It takes 3.41 eV to lift an electron across the bandgap of Pb₃MgNb₂O₉. Cd0.56Mg0.44Se is known to have a bandgap of approximately 2.7 eV. MgAl is metallic, so its bandgap is 0 eV. Mg₂Cu has no bandgap: it is a metal. Mg₂In is a metal, with no bandgap. SrMg₃SiN₄ is a wide-gap material with a bandgap of 3.9 eV.